Reported measurements

composition, source, NMR chemical shift [ppm]
"BeO (P63mc, relative to liquid water, for O)", experimental, 26
"ScF3 (Pm-3m, roughly, relative to CFCl₃, by magic-angle-spinning NMR, on a powder, for F)", experimental, -36